- SiAg2H6C4N2F6 (P21/c, 200 K): unit cell (experimental) 12.15 Å³ per atom
- C7NF5 (Cmce): unit cell (experimental) a = 7.611 Å, b = 9.427 Å, c = 18.603 Å, 12.83 Å³ per atom
- AlPO4 (P2/c, 300 K): unit cell (experimental) 12.82 Å³ per atom
- Mg3V1.96Nb0.04O8 (Cmce, 298 K): unit cell (experimental) a = 6.064 Å, b = 11.45 Å, c = 8.318 Å
- C22H14Mn2O8S2 (P-1, 133 K): unit cell (experimental) a = 9.629 Å, b = 11.896 Å, c = 12.058 Å
- YbMn2Sb2 (P-3m1): unit cell (experimental) a = 4.526 Å, c = 7.445 Å
- Ba2MnWO6 (Fm-3m, powder, cubic double perovskite, 2 K): unit cell (experimental) a = 8.187 Å
- Bi4Te5 (P-3m1, powder): unit cell (experimental) a = 4.41 Å
- MgH22SO15 (P-1, 4 K): unit cell (experimental) 8.99 Å³ per atom
- BaCu2SnSe4 (Ama2, 296 K): unit cell (experimental) b = 11.189 Å
- MnVAs (P4/nmm): unit cell (experimental) a = 3.722 Å, c = 6.483 Å, 14.97 Å³ per atom
- NdSF (P4/nmm): unit cell (experimental) a = 3.939 Å, c = 6.916 Å, 17.88 Å³ per atom